SiO2 (P3221): Solubility limit of Ge on the Si sites of bulk quartz at 1200 degC and 1 GPa: at most about 40 mol% Ge dissolves by measurement -> value 40 mol%